| Material | $E_g$ (eV) |
|---|---|
| Sr2PbO4 | 1.75 |
| NdHfO2N | 3.4 |
| MgTi2(PO5)2 | 3.37 |
| YZnAsO | 1.9 |
| Gd2MoO6 | 3.28 |
| GeO2 (rutile) | 4.68 |
| Li3VO4 | 3.87 |
| Ca3Cu2O4Cl2 | 1.4 |
| Y3GaO6 | 5.49 |
| LiIO3 | 4.37 |